| Compound | Gap (eV) |
|---|---|
| GdPt3Si | 0 |
| Mg2Ge0.2Si0.8 | 0.79 |
| CeRhSi2 | 0 |
| Eu2SiO4 | 2.5 |
| PrRh2Si2 | 0 |
| Ge0.8Si0.2 | 0.86 |